| Compound | Eg (eV) |
|---|---|
| CsVO₃ | 3.1 |
| Sr(SbO₃)₂ | 5.0 |
| Mg₂SiO₄ | 8.7 |
| FeOCl | 1.9 |
| Sr₂GaO₃CuSe | 1.86 |
| LiB₃O₅ | 7.78 |